Gap
- AgBi(PSe3)2: 1.4 eV
- AgBiI4: 1.72 eV